Table 3. Energy gap of some solids
Material	Eg (eV)
Cr₂N	0
Bi₂CrO₆	2.05
Cr	0
CrCl₃	3.0
CdCr₂Se₄	1.3
CrSi₂	0.35
CrSb₂	0.16
HoCrO₃	3.29
AgCrSe₂	0.5
CrSiTe₃	0.4